Band gap
- Pd₂ZrIn: 0 eV
- PdSe: 0.2 eV
- CuPd: 0 eV
- LiPd₂Ge: 0 eV
- K₂PdBr₄: 1.82 eV
- LaPdBi: 0.05 eV